K₂HC₃N₃O₃
Band gap: 4.94 eV

KSrPS₄
Band gap: 3.92 eV

K
Band gap: 0 eV

K₂ZnSe₂
Band gap: 3.4 eV

KC₃
Band gap: 0 eV

KHgSb
Band gap: 0.2 eV

KCl
Band gap: 8.5 eV

KCaF₃
Band gap: 10.86 eV

KInSn₂S₆
Band gap: 2.17 eV

KBr
Band gap: 7.4 eV